LuPd₃ is a metal (Eg = 0 eV). LuFeO₃ has an energy gap of approximately 2.06 eV. Lu₂EuSe₄ is a semiconductor. Its energy gap is approximately 1.7 eV. For Cu₃LuS₃, the energy gap is around 1.5 eV. Another example is LuRhO₃, with an energy gap of 2.2 eV. LuGa₅Co is a metal (Eg = 0 eV). The conduction band of ZnLu₂S₄ lies 3.7 eV above its valence band. B₂LuOs has no energy gap: it is a metal. Cs2NaLu0.995Ce0.005Br6's energy gap is about 6.46 eV. Lutetium dihydride (LuH₂) is a metallic conductor, and has no energy gap.